Table 5. Bandgap of some solids
Material	$E_g$ (eV)
FeB4	0
K3Ta3B2O12	4.0
YSeBO2	3.45
BaPtSi3	0
BaPtP	0
BaScCuS3	2.06